Band gap
- Ni2Mo3O8: 1.7 eV
- LaNi2Ge2: 0 eV
- HfNiSn: 0.49 eV
- YNi5: 0 eV
- TiNi2Sn: 0 eV
- ThNi5: 0 eV